The band gap is 1.93 eV for Hg3Te2I2, 0.77 eV for AuIn5Te8, 2.03 eV for Hg2TeBr3 and 0.3 eV for Bi2Te2Se.